By experiment, one obtains for DyMn12 (I4/mmm) a unit cell of a = 8.67 Å, c = 4.76 Å, 13.76 Å³ per atom.
Measurements on C12H14MgN4O10 (P-1, 292 K) yield a unit cell of 9.51 Å³ per atom.
By experiment, one obtains for CoC34O4 (R-3m, 90 K) a unit cell of a = 12.227 Å, c = 21.337 Å, 11.81 Å³ per atom.
Measurements on Pb0.9975Cr0.0025Se (Fm-3m) yield a unit cell of a = 6.126 Å.
Measurements on LaAl0.5Si1.5 (I41/amd) yield a unit cell of a = 4.303 Å, c = 14.21 Å.
Measurements on Mn3SnN0.76 (Pm-3m, 295 K) yield a unit cell of a = 4.061 Å.
Measurements on GaFeCo2 (Fm-3m) yield a unit cell of a = 5.737 Å, 11.80 Å³ per atom.
Measurements on TbMnSi (P4/nmm) yield a unit cell of a = 4.007 Å, c = 7.132 Å, 19.09 Å³ per atom.
By experiment, one obtains for Na3PrB2O6 (P21/c, 293 K) a unit cell of 12.51 Å³ per atom.
Measurements on Ba2CoUO6 (Fm-3m) yield a unit cell of a = 8.374 Å.
By experiment, one obtains for ZnSe2O5 (Pbcn) a unit cell of a = 6.797 Å, b = 10.412 Å, c = 6.068 Å.
Measurements on HoIr2 (Fd-3m) yield a unit cell of a = 7.503 Å, 17.60 Å³ per atom.
By experiment, one obtains for TeH9C3Se2F5 (P21/c, 100 K) a unit cell of 12.14 Å³ per atom.
Measurements on Co2N (Pnnm, powder) yield a unit cell of c = 2.853 Å.
By experiment, one obtains for CeB4 (P4/mbm) a unit cell of a = 7.205 Å, c = 4.09 Å, 10.62 Å³ per atom.
By experiment, one obtains for DyCu3(OH)6Cl3 (P-3m1, powder, trigonal kagome layered, 300 K) a unit cell of a = 6.766 Å, c = 5.613 Å.
Measurements on LiInSn (F-43m, powder) yield a unit cell of a = 6.676 Å.
Measurements on Fe0.97Ir0.03Si (P213, 295 K) yield a unit cell of a = 4.495 Å.
By experiment, one obtains for Co2B (I4/mcm, tetragonal I4/mcm, 0 K) a unit cell of a = 4.997 Å, c = 4.213 Å.
By experiment, one obtains for Ba0.75Sr1.25ZnWO6 (I4/m) a unit cell of a = 5.642 Å, c = 8.011 Å.
Measurements on C3H8N8O (P21/c, 273.15 K) yield a unit cell of a = 4.846 Å, b = 9.691 Å, c = 16.597 Å.
By experiment, one obtains for C12H14N2S6 (P-1, 150 K) a unit cell of a = 4.385 Å, b = 7.131 Å, c = 12.796 Å.
Measurements on SrCrSi4O10 (P4/ncc) yield a unit cell of a = 7.456 Å, c = 15.541 Å.
Measurements on SnH7C3SNO (Pbca, 150 K) yield a unit cell of a = 8.344 Å, b = 13.387 Å, c = 12.521 Å, 12.49 Å³ per atom.